The accepted value for the forbidden gap of CuAuSe4 is around 0.52 eV. RbCu2VS4 and Cu6PS5Br have forbidden gaps of 1.45 and 2.2 eV, respectively. ScCuCa0.05O2 has a forbidden gap of approximately 3.93 eV. MnCu2GeSe4 (Eg = 1.48 eV) is a semiconductor. Take the forbidden gap of K2Cu2Sn2Se6 to be 1.04 eV.